With a gap of 2.65 eV, Zn0.51Ga0.49N0.49O0.51 is a semiconductor. Titanium nitride is metallic, so its gap is 0 eV.